Experimental results

| compound | value [kcal/mol H], lab-measured |
|---|---|
| Sr (Im-3m): Enthalpy of solution of hydrogen in strontium metal, per mole of H atoms, relative to H2 gas (negative means exothermic; uncertainty 1.2 kcal/mol), from hydrogen pressure-composition isotherms at 973 to 1173 K | -14.3 |